Band-gap energy
- Li2BaSnSe4: 2.18 eV
- Ba2SnS3F2: 3.21 eV
- RbSn2Br5: 3.08 eV
- dicalcium stannate: 5.05 eV